NdHfO₂N
Band gap: 3.4 eV

CaMgZnN₂
Band gap: 2.45 eV

Sr₃BiN
Band gap: 0.89 eV

Ta0.5Hf0.5N0.5O1.5
Band gap: 2.27 eV

YTaN₂O
Band gap: 2.1 eV

C₈H₂₂N₂O₂₀
Band gap: 4.01 eV